- In3Pb2 (Fm-3m, 95 K): rise of the fcc In-Pb lattice constant with lead content, 40 to 75 at.% Pb: value (lab-measured) 0.00247 A per at.% Pb